[experimental] LiNb0.09Ta0.91O3 (R3c): unit cell = a = 5.152 Å, c = 13.783 Å
[experimental] CeIr3Ge7 (R-3c, powder, rhombohedral ScRh3Si7 type, hexagonal setting, 300 K): unit cell = a = 7.891 Å, c = 20.788 Å
[experimental] H11C6Cl3O2 (P21, 293 K): unit cell = 10.74 Å³ per atom
[experimental] RbClO3 (R3m): unit cell = a = 6.092 Å, c = 8.173 Å, 17.51 Å³ per atom
[experimental] NbFeTe2 (Pmna, orthorhombic LT phase, Pncm setting): unit cell = a = 7.244 Å, b = 6.249 Å, c = 7.931 Å
[experimental] ZnH6C4I2N2 (Cmcm, 220 K): unit cell = a = 8.705 Å, b = 11.391 Å, c = 10.512 Å, 17.37 Å³ per atom
[experimental] C4H4NO2S (P-1, 143 K): unit cell = 11.59 Å³ per atom
[experimental] La2CuSbS5 (Ima2, 293 K): unit cell = a = 13.382 Å, b = 7.558 Å, c = 7.635 Å
[experimental] Ba2CaMoO6 (Fm-3m, powder, cubic rock-salt-ordered double perovskite, 300 K): unit cell = a = 8.378 Å
[experimental] (NH4)3VO8 (I-42m, powder): unit cell = a = 6.977 Å, c = 8.211 Å
[experimental] Zr6RuTe2 (P-62m, polycrystal, 295 K): unit cell = a = 7.82 Å, c = 3.622 Å
[experimental] Hf3Rh5 (Pbam): unit cell = a = 5.58 Å, b = 10.73 Å, c = 4.25 Å, 15.90 Å³ per atom
[experimental] ICl3 (P-1): unit cell = b = 5.71 Å
[experimental] Ba2LaAg5S6 (C2/m): unit cell = 23.47 Å³ per atom
[experimental] Sm2Fe15Co2 (R-3m): unit cell = a = 8.544 Å, c = 12.467 Å
[experimental] K2PaF7 (C2/c): unit cell = 15.44 Å³ per atom
[experimental] TmMg (Pm-3m): unit cell = a = 3.744 Å, 26.24 Å³ per atom
[experimental] Ho5Pd2In4 (Pbam, powder, 295 K): unit cell = a = 18.043 Å, b = 7.975 Å, c = 3.611 Å
[experimental] Yb(FeSb3)4 (Im-3, polycrystal): unit cell = a = 9.159 Å
[experimental] Mn1.66Fe0.02Sn (P63/mmc, doped, B82 (Ni2In type), hexagonal): unit cell = a = 4.38 Å, c = 5.5 Å
[experimental] Na6Be8O11 (P-1): unit cell = 10.64 Å³ per atom
[experimental] Ag2S (P21/c): unit cell = 17.97 Å³ per atom
[experimental] Na2CuH6C2O9 (P21/c): unit cell = 10.16 Å³ per atom
[experimental] Zr21Re25 (R-3c): unit cell = a = 25.847 Å, c = 8.771 Å, 18.39 Å³ per atom